Take the bandgap of Al0.08In1.92Se3 to be 1.8 eV.

AgAlP2Se6 is a semiconductor with a bandgap of 2.42 eV.

The valence and conduction bands of Hg4BiSe2Cl5 are separated by about 2.53 eV.

What is the bandgap of Ir2Sc? It has none, as it is a metal.

Going from RbSc(SeO3)2 to Sr2ScO3F, the bandgap rises from 4.9 eV to 5.38 eV.

Ba3Sc1.5In0.5O5Cu2S2 possesses a bandgap of approximately 2.8 eV.

What is the bandgap of PtSc? It has none, as it is a metal.

How wide is the bandgap in CeScO3? It's about 2.91 eV.

The valence and conduction bands of ScVO4 are separated by 3.49 eV.